Reported measurements

formula, source, value [kJ/mol]
"AlNi3 (Pm-3m, polycrystal, 1564 K): Partial molar enthalpy of mixing of Al in Ni3Al with 10.0 at.% Pt replacing Ni (Ni-24.2Al-10.0Pt), at 1564 K, per mole of Al relative to pure liquid Al; negative is exothermic", lab-measured, -201.9